Values from experiment

CdS (F-43m, nanostructure, 295 K): Room-temperature (not low-temperature) saturation magnetization per gram of weakly ferromagnetic zinc blende CdS nanoparticles with 5 at.% Ni, as tabulated (the paper's conclusion prints 0.0258 emu/g instead); the undoped particles are diamagnetic by measurement -> value 2538 1e-4 emu/g